It takes approximately 0.14 eV to lift an electron across the gap of KHgAs. KCeSiS₄ is a semiconductor with a gap of around 2.68 eV. K₈Na₃Tl₁₃ has no gap: it is a metal. Ir₂Y₃ is a metal (Eg = 0 eV). Ge₇Ir₃ is a metallic conductor, and has no gap. EuIr₂ is a metallic conductor, and has no gap.